Ca2Si5N8 is characterized by an energy gap of approximately 4.96 eV. For LiGaSiS4, Eg = 4.11 eV. The energy gap of Ce4Si3S12 (2.38 eV) is narrower than that of KCeSiS4 (2.68 eV).